Cs2TiBr2I4 has a gap of 1.04 eV.

Tl6SI4 is a semiconductor whose gap is 2.04 eV.